CdAg2(PS3)2
Band-gap energy: 2.49 eV

NiPS3
Band-gap energy: 1.6 eV

As0.72P0.28
Band-gap energy: 0.17 eV

As0.7P0.3
Band-gap energy: 0.28 eV

Ni12P5
Band-gap energy: 0 eV

Mg3P2
Band-gap energy: 1.6 eV

YbNi4P2
Band-gap energy: 0 eV

NaMnPO4
Band-gap energy: 5.18 eV

Li3InP2
Band-gap energy: 1.99 eV

Pa
Band-gap energy: 0 eV